The band gap in ZnSnP₁₄ amounts to about 1.6 eV.

For Ti₂Te₂P, the band gap is zero.